The band gap is 1.83 eV in Ag2BaSiSe4, against 1.36 eV in Ba2YInTe5.